| compound | unit cell, experimental |
|---|---|
| Sr2YbRuO6 (P21/c, powder, monoclinic ordered double perovskite, P112_1/n setting, 2 K) | b = 8.102 Å, c = 5.736 Å |
| MnSnH16C4S3N4 (P21/c, 296 K) | 10.88 Å³ per atom |
| Sr0.33Ca0.67Fe2As2 (I4/mmm, 250 K) | a = 3.907 Å, c = 11.988 Å |
| In2Ni3S2 (R-3m, powder) | a = 5.365 Å, c = 13.541 Å |